The band gap of Cu3PS3Se is approximately 2.06 eV.

The band gap in SrEr2S4 amounts to around 3.54 eV.

E_g(PbSb2S4) = 1.13 eV.

HfSiS is a metal (E_g = 0 eV).

The band gap of HfS1.36Se0.64 is around 1.66 eV.

Sn2S3 has a band gap of 1.1 eV.

SrZnSnS4 is characterized by a band gap of 2.83 eV.

For NiS, E_g = 0.15 eV.

Going from Ba8Sn4S15 to As4S4, the band gap rises from 2.31 eV to 2.5 eV.